SnTaS2 is a metal ($E_g$ = 0 eV).

The accepted value for the band gap of Cs2SnCl4.25Br1.75 is 3.77 eV.